composition	unit cell (measured)
CeAgMg (P-62m)	a = 7.823 Å, c = 4.331 Å